Experimental results

Measurements on Sn3F8 (P21/c) yield a unit cell of a = 5.22 Å, b = 5.32 Å.

By experiment, one obtains for InSb (Immm) a unit cell of b = 5.42 Å.

Measurements on Hf2Ge (I4/mcm, polycrystal) yield a unit cell of a = 6.59 Å.

Measurements on Sr2Ga2H2OF10 (Cmce, 295 K) yield a unit cell of a = 7.79 Å, b = 19.65 Å, c = 10.69 Å, 12.0 Å³ per atom.